Experiment gives MgC24N2F20 (P-1, 100 K) a unit cell of 12.49 Å³ per atom.
Experiment gives HC4SBr3 (Pna21, 91 K) a unit cell of a = 12.453 Å, b = 3.972 Å, c = 28.846 Å, 19.82 Å³ per atom.
Experiment gives CaGa6Te10 (R32, powder, 295 K) a unit cell of a = 14.463 Å, c = 17.795 Å.
Experiments find that Pr2Ir2O7 (Fd-3m, powder, pyrochlore, 295 K) has a unit cell of a = 10.41 Å.
Experiments find that Cu0.01Bi2Te2S (R-3m) has a unit cell of a = 4.253 Å, c = 29.608 Å.
Experiments find that KAg2AsO4 (I-42m, 293 K) has a unit cell of a = 5.903 Å, c = 7.082 Å, 15.42 Å³ per atom.
Experiments find that Dy3BWO9 (P63, powder, hexagonal, 300 K) has a unit cell of a = 8.513 Å, c = 5.341 Å.
Experiment gives Mn4GeP4H12O22 (P21/c, 173 K) a unit cell of 9.49 Å³ per atom.
Experiment gives SrZn2Ge2 (I4/mmm) a unit cell of a = 4.37 Å, c = 10.61 Å.
Experiments find that P (Cmce, powder, A17 orthorhombic, 300 K) has a unit cell of a = 3.314 Å, b = 10.48 Å, c = 4.375 Å.
Experiment gives CsSnCl3 (Pm-3m) a unit cell of a = 5.504 Å, 33.35 Å³ per atom.
Experiments find that Sr4Rh3O10 (Pbam, powder, n=3 Ruddlesden-Popper, tetragonal indexing of the orthorhombic Pbam structure, 300 K) has a unit cell of a = 5.493 Å, c = 28.83 Å.
Experiment gives Gd1.4La0.6Ni7 (R-3m, 3-layer polytype) a unit cell of a = 5.001 Å, c = 36.504 Å.
Experiments find that Al0.87In0.13N (P63mc, 55 nm) has a unit cell of c = 5.064 Å.
Experiment gives Ge0.957Si0.043O2 (P3221, 295 K) a unit cell of a = 4.981 Å, c = 5.627 Å.
Experiments find that GaPO4 (P3121, 293 K) has a unit cell of a = 4.899 Å, c = 11.034 Å, 12.74 Å³ per atom.
Experiment gives NbO (Pm-3m) a unit cell of a = 4.21 Å, 12.44 Å³ per atom.
Experiments find that LiMg3P3O11 (Pnma, 298 K) has a unit cell of a = 9.039 Å, b = 10.607 Å, c = 8.306 Å, 11.06 Å³ per atom.
Experiments find that ZnC6N10H8S2 (P-1, 295 K) has a unit cell of 12.25 Å³ per atom.
Experiment gives Ba2BiSbO6 (R-3) a unit cell of a = 6.059 Å, c = 14.781 Å, 15.66 Å³ per atom.
Experiments find that NbAs (I41md, powder, tetragonal NbAs-type, 300 K) has a unit cell of a = 3.452 Å, c = 11.673 Å.
Experiments find that Sn0.995Co0.005O2 (P42/mnm, nanostructure) has a unit cell of a = 4.736 Å, c = 3.188 Å.
Experiments find that Cs4PbBr6 (R-3c) has a unit cell of a = 13.695 Å, c = 17.303 Å.
Experiment gives In6S7 (P21/m) a unit cell of a = 9.088 Å.
Experiments find that EuInAu (Pnma) has a unit cell of a = 7.552 Å, b = 4.722 Å, c = 8.423 Å, 25.03 Å³ per atom.
Experiments find that TbRh6Si4 (P-6m2, powder) has a unit cell of a = 6.965 Å, c = 3.758 Å.
Experiment gives C28H42Cu3N8O24 (P-1, 100 K) a unit cell of 8.90 Å³ per atom.
Experiment gives YMn4Cu3O12 (Im-3) a unit cell of a = 7.254 Å, 9.54 Å³ per atom.
Experiments find that NaTiSi2O6 (P-1, 150 K) has a unit cell of 10.91 Å³ per atom.
Experiment gives TiGe2 (Fddd, powder) a unit cell of a = 8.618 Å, b = 5.037 Å, c = 8.796 Å.
Experiment gives ZrPb3F10 (Cmcm) a unit cell of a = 10.713 Å, b = 12.817 Å, c = 5.909 Å, 14.49 Å³ per atom.
Experiments find that Gd2Ni7 (R-3m, powder, rhombohedral 3R, Gd2Co7-type) has a unit cell of a = 4.961 Å, c = 36.357 Å.